MnCN2
Forbidden gap: 3.4 eV

SrC6
Forbidden gap: 0 eV

Nb4AlC3
Forbidden gap: 0 eV

V8C7
Forbidden gap: 0 eV

EuC4O4
Forbidden gap: 2.64 eV

C8H22N2O20
Forbidden gap: 4.01 eV